Zinc silicon arsenide is a semiconductor whose forbidden gap is 1.7 eV. Another example is Cd0.9Zn0.1Te, with a forbidden gap of 1.57 eV. The accepted value for the forbidden gap of zinc difluoride is around 7.0 eV. What is the forbidden gap of Li0.9Zn0.1Ge1.9Ga0.1N3? It is 3.72 eV. ZnCdSe2 possesses a forbidden gap of 2.1 eV. With a forbidden gap of 0.7 eV, zinc tin diarsenide is a semiconductor. The forbidden gap of Cu1.85Zn0.66Cd0.44SnS4.1 is 1.41 eV. For Cs2ZnGe3Te8, the forbidden gap is around 1.07 eV. KZn2BO3Br2 is an insulator with a forbidden gap of 5.93 eV. The forbidden gap in zinc metavanadate amounts to 2.09 eV.